Table 1. Band gap of some solids
Material	Eg (eV)
Tl4SnSe4	1.5
SnC2(SN)2	3.37
Cs2SnI3.18Br2.82	1.52
NaSnAsS4	2.17
ZnSnSb2	0.4
SnSe	0.9